The accepted value for the bandgap of LiCl is 9.4 eV. Take the bandgap of Bi4ClI3O4 to be 1.81 eV.